| Crystal | $E_g$ (eV) |
|---|---|
| Ba2ZnS3 | 3.18 |
| Ba3Y4O9 | 5.59 |